Measured properties

GaFe3Te2 (P63/mmc) by measurement -> unit cell a = 4.077 Å, c = 16.088 Å
FeH24C2S2N6O14 (P21/c) by measurement -> unit cell 9.34 Å³ per atom
CaH2 (Pnma, 293 K) by measurement -> unit cell a = 5.995 Å, b = 3.598 Å, c = 6.806 Å, 12.23 Å³ per atom
C30H15IN9 (P1, 293 K) by measurement -> unit cell a = 7.168 Å, b = 7.629 Å, c = 13.68 Å
KC3O2NH (Pnma, 293 K) by measurement -> unit cell a = 6.814 Å, b = 18.127 Å, c = 6.34 Å, 12.24 Å³ per atom
KCdCO3F (P-6c2, 293 K) by measurement -> unit cell a = 5.135 Å, c = 8.846 Å, 14.43 Å³ per atom
Cs2PtC2 (P-3m1) by measurement -> unit cell a = 5.63 Å, c = 5.229 Å, 28.71 Å³ per atom
BaH2O2 (Pnma, 150 K) by measurement -> unit cell a = 10.958 Å, b = 16.414 Å, c = 7.074 Å, 12.72 Å³ per atom
Na5Hf2F13 (C2/m, 293 K) by measurement -> unit cell 13.40 Å³ per atom
C6H9CdCl2N3S (P-1, 150 K) by measurement -> unit cell 12.17 Å³ per atom
TbFe2Al10 (Cmcm, 295 K) by measurement -> unit cell a = 8.963 Å, b = 10.149 Å, c = 9.013 Å
TlRuF6 (R-3, powder) by measurement -> unit cell a = 7.6 Å
LiAl0.71Co0.29O2 (R-3m) by measurement -> unit cell a = 2.802 Å, c = 14.184 Å
BaPt5 (P6/mmm) by measurement -> unit cell a = 5.51 Å, c = 4.34 Å
Ti(SnO2)2 (P42/mbc) by measurement -> unit cell a = 8.492 Å, c = 5.923 Å
MnPt5P (P4/mmm, 300 K) by measurement -> unit cell a = 3.897 Å, c = 6.932 Å
IrF4 (Fdd2, powder, 296 K) by measurement -> unit cell a = 9.25 Å
Ca3TaGa3Si2O14 (P321, 100 K) by measurement -> unit cell a = 8.098 Å, c = 4.977 Å
NaYbF4 (P-6) by measurement -> unit cell a = 5.943 Å, c = 3.479 Å
Li2VGeO5 (P4/nmm, 298 K) by measurement -> unit cell a = 6.519 Å, c = 4.509 Å
CePtIn3.6Zn0.4 (Cmcm, doped, orthorhombic YNiAl4-type, Cmcm setting, 300 K) by measurement -> unit cell a = 4.518 Å, b = 16.757 Å, c = 7.367 Å
C8H4ClCuN2O (P-1, 291 K) by measurement -> unit cell 10.80 Å³ per atom
Tl2HgSnTe4 (I-42m) by measurement -> unit cell c = 7.157 Å
NbTe4 (P4/mcc) by measurement -> unit cell a = 6.494 Å
ZrSiO4 (I41/amd) by measurement -> unit cell a = 6.627 Å, c = 5.979 Å, 10.94 Å³ per atom
ErCo3B2 (P6/mmm) by measurement -> unit cell a = 5.004 Å, c = 3.023 Å
NpPd3 (P63/mmc) by measurement -> unit cell a = 5.767 Å, c = 9.544 Å
NbZn2 (P63/mmc) by measurement -> unit cell a = 5.05 Å, c = 16.32 Å, 15.02 Å³ per atom
Zn11Ir2 (I-43m) by measurement -> unit cell a = 9.107 Å, 14.53 Å³ per atom
DyZnAsO (P4/nmm, powder) by measurement -> unit cell a = 3.947 Å, c = 8.838 Å
C14H18CoN2O5 (P1, 296 K) by measurement -> unit cell 10.47 Å³ per atom
K2C6O9NH7S (P-1, 133 K) by measurement -> unit cell 11.80 Å³ per atom